It takes around 2.0 eV to lift an electron across the forbidden gap of CuNbO₃ (monoclinic). Y₃Si₅N₉O has a forbidden gap of 4.0 eV. NdVO₄ (zircon) has a wider forbidden gap (3.72 eV) than sodium hexatitanate (Na₂Ti₆O₁₃) (3.5 eV). Sr₂GaO₃CuS's forbidden gap is 2.43 eV. How wide is the forbidden gap in NaRhO₂? It's 1.8 eV. With a forbidden gap of 1.38 eV, Tb₄O₄Se₃ is a semiconductor. Take the forbidden gap of erbium manganite (ErMnO₃) to be 1.6 eV. Consider strontia (SrO), which has a forbidden gap of about 5.8 eV. Y₂Mo₄O₁₅ possesses a forbidden gap of about 3.5 eV.